The gap is 0 eV for CoBi3 and 1.46 eV for Co(SiP)3.